Nb₂Be₁₇ is a metal, with no band gap. Nb₄N₃ is metallic, so its band gap is 0 eV. The valence and conduction bands of nickel niobate are separated by approximately 2.2 eV. Strontium yttrium niobate has a 3.9 eV band gap.